Measured properties

| formula | value [fraction of Ge sites], experimental |
|---|---|
| Ge(BiTe2)2 (R-3m, powder): Fraction of the central Ge (3a) sites occupied by Bi (Bi-on-Ge antisites) in as-grown GeBi2Te4, balanced by Ge on the Bi sites with Ge:Bi held at 1:2; 0 would be the ordered crystal | 0.491 |